| Crystal | E_g (eV) |
|---|---|
| La₃Sb₄Au₃ | 0.15 |
| LaMg₆Ga₆S₁₆ | 3.0 |
| GeLaPt | 0 |
| lanthanum diantimonide (LaSb₂) | 0 |
| LaFe₄As₁₂ | 0 |
| Ba₂LaBiO₆ | 1.6 |